K3GeS3(OH)(H2O)
Bandgap: 3.7 eV

palladium monohydride
Bandgap: 0 eV

C22H22N2O2S2
Bandgap: 2.73 eV

C5H6ClN3O2
Bandgap: 2.87 eV

C20H6F12N2S2
Bandgap: 2.91 eV

C16H24Cl4CuN2
Bandgap: 2.53 eV

C7H8N2O2
Bandgap: 2.49 eV

C22H14 (P-1)
Bandgap: 1.78 eV

yttrium trihydride
Bandgap: 2.45 eV

Ba1.764H2.529I
Bandgap: 3.1 eV